SbSeI
Energy gap: 1.7 eV

NbI₅
Energy gap: 1.0 eV

SbTeI
Energy gap: 1.28 eV

(K₃I)SmB₁₂(GaS₄)₃
Energy gap: 2.35 eV

K₂TeI₆
Energy gap: 1.38 eV

Te₂I
Energy gap: 0.69 eV